Tl3TaS4 is characterized by a band gap of 2.6 eV. It takes approximately 1.93 eV to lift an electron across the band gap of TlGaSe2. E_g(Tl4SiSe4) = 1.7 eV. TlSbP2Se6 and Tl4SiS4 have band gaps of 1.68 and 2.2 eV, respectively. TlI is characterized by a band gap of around 2.8 eV. Tl0.9In0.9Sn0.1Se2 is a semiconductor. Its band gap is approximately 1.66 eV. What is the band gap of Tl2Hg3Te4? It is around 0.9 eV. For Tl2Mo6Se6, the band gap is zero. CsTl0.9Cl3 possesses a band gap of approximately 2.5 eV.